SrTiO3 (Pm-3m, doped, cubic perovskite, 130 K): l - m of the t2g conduction bands at Gamma; splitting = (l-m)(1+nu)*strain for uniaxial strain along [100] | measured | value 4.03 eV
ZnCu2SnSe4 (I-4, film): Acceptor level assigned to the Cu vacancy in Cu2ZnSnSe4, as its height above the valence band maximum (trap activation energy, +/-0.01 eV; the two Cu sites are not distinguished) | measured | value 0.03 eV
CdSe (P63mc, 295 K): Height of the deep Cu acceptor level above the valence band maximum in Cu-doped CdSe at room temperature (band gap less the photoconductivity threshold) | measured | value 1 eV
AlN (P63mc, film, 295 K): Upper bound on the band gap of AlN with 5% of Al replaced by In: the gap has dropped below this value, from 5.936 eV taken for pure AlN in the same work | measured | value 5.2 eV
CdTe (F-43m, film, 80 K): Valence-band shear deformation potential b for tetragonal strain along [001], from the light-hole/heavy-hole exciton splitting of a biaxially compressed (001) layer at 80 K: the gaps split by 2|b(e_zz - e_xx)|, tensile strain positive; negative b means stretching along [001] makes the heavy-hole gap the lower one; uncertainty 0.18 eV | measured | value -0.91 eV
PbSe (Fm-3m, film, 295 K): Dilatation deformation potential Dd of the L-point band gap (conduction minus valence band) under biaxial (111) strain, per unit strain. The gap of the [111] valley shifts by Dd*(2*e_inplane + e_normal) + Du*e_normal, tensile strain positive; positive Dd means the gap widens as the volume grows | measured | value 4.9 eV
In2Ag2GeSe6 (Cc): Thermal activation energy of p-type dark conductivity from 200 to 300 K, ascribed to holes freed from native acceptors above the valence band that are tentatively identified as silver vacancies (vacancy concentration not measured) | measured | value 0.48 eV
KBe2BO3F2 (R-3c): Experimental optical band gap of the R32 polymorph of KBe2BO3F2 (the R32 phase's own value, not a change from R-3c) | measured | value 8.3 eV